Bandgap
- bismuth pyrotitanate: 3.0 eV
- Bi2Te2S: 0.22 eV